What is the band gap of NaZrCuS₃? It is 1.4 eV. CuIn₅S₈'s band gap is 1.3 eV. CuNbO₃ (monoclinic) has a 2.0 eV band gap. Take the band gap of Nb0.78Ta0.22CuO3 to be around 1.97 eV.